Values from experiment

Ni3Al (Pm-3m, 300 K) | lab-measured | elastic constant C44 125.1 GPa
BaF2 (Fm-3m, 300 K) | lab-measured | elastic constant C44 24.98 GPa